Experimental results

| formula | refractive index, measured |
|---|---|
| Be2BH3O5 (P3c1, at 589 nm, in the basal plane) | 1.5817 |
| KAlSiO4 (P63, at 589 nm, in the basal plane) | 1.542 |
| CaF2 (Fm-3m, at 1000 nm, 295 K) | 1.4292 |
| Na2MgAlF7 (Imma, at 589 nm, greatest principal value) | 1.35 |
| Mn0.978Fe0.016Mg0.006CO3 (R-3c, at 656 nm, in the basal plane) | 1.7981 |
| CaAl2(SiO4)2 (P-1, at 589 nm, middle principal value) | 1.584 |
| K2PtF6 (P-3m1, powder, at 589 nm, along c) | 1.5 |
| Al1.04Fe0.01Cu0.01As0.96O4 (P3121, at 589 nm, in the basal plane) | 1.596 |
| BaSiO3 (P212121, at 589 nm, least principal value) | 1.673 |
| CsCoCl3 (P63/mmc, at 589 nm, in the basal plane) | 1.696 |
| TeO2 (P41212, at 589 nm, along c) | 2.43 |
| KCuCl3 (P21/c, at 589 nm, least principal value) | 1.67 |
| KNaSO4 (P3m1, powder, at 589 nm, in the basal plane) | 1.49 |
| PbSO3 (P21/m, at 589 nm) | 2.052 |
| CuCl2(H2O)2 (Pmna, at 589.3 nm, least principal value) | 1.646 |
| K2CO3 (P21/c, at 589 nm, least principal value) | 1.426 |
| Ag3AsS3 (R3c, at 1709 nm, in the basal plane) | 2.7654 |
| K0.87Na0.13AlSiO4 (P63, along c) | 1.53 |
| TeO2 (P41212, for light of 1,060 nm polarised along c) | 2.348 |
| HgCl2 (Pnma, at 589 nm, middle principal value) | 1.859 |
| Al0.452Ga0.548As (F-43m, at 825 nm, 293 K) | 3.3 |
| CoCO3 (R-3c, at 589 nm, in the basal plane) | 1.855 |
| AlN (P63mc, at 589 nm, in the basal plane) | 2.13 |
| CaH2CClO3 (C2/m, at 589 nm, greatest principal value) | 1.725 |